La4Sb3 has a band gap of 0 eV. It is a metal. Consider Sb2Os, which has a band gap of around 0.2 eV. EuZn2Sb2 and La2CuSbS5 have band gaps of 0.45 and 2.06 eV, respectively. PdSb is a metallic conductor, and has no band gap. Cd(SbO3)2 has a 3.48 eV band gap. The conduction band of KHgSbSe3 lies 1.85 eV above its valence band. What is the band gap of Sb2PbO6? It is about 3.54 eV. With a band gap of 0.4 eV, Ga0.6In0.4Sb is a narrow-gap material. The accepted value for the band gap of ErNi0.96Sb is 0.1 eV.